Ge0.946Sn0.054 is known to have an energy gap of 0.61 eV. SnP₂S₆ is known to have an energy gap of approximately 2.3 eV.